AgLu(MoO4)2 and dilead molybdate have forbidden gaps of 3.08 and 4.25 eV, respectively. NbMo6S8 has no forbidden gap: it is a metal. Ge0.969Ga0.026Mo0.005O2 has a forbidden gap of 4.6 eV. LiMo6S8 is metallic, so its forbidden gap is 0 eV. The forbidden gap of HoMo6Se8 is 0 eV, as it is metallic.